| Compound | Bandgap (eV) |
|---|---|
| CdAg | 0 |
| AgBi3S5 | 0.6 |
| KAg3Se2 | 1.0 |
| AgTlTe2 | 0.6 |